The accepted value for the band gap of U3Bi4Ni3 is about 0.1 eV.

The accepted value for the band gap of bismuth thioiodide (BiSI) is 1.63 eV.

For KBiSe2 (alloy), E_g = 0.84 eV.

Consider Bi3O4Cl, which has a band gap of 2.8 eV.